The gap is 2.0 eV for europium telluride (EuTe), 0.33 eV for tellurium (Te), 0.33 eV for Bi2Te2.1Se0.9, 0.48 eV for tetraindium tritelluride, 2.85 eV for Ag2Mo3Te3O16 and 1.44 eV for CuGaSe0.75Te1.25.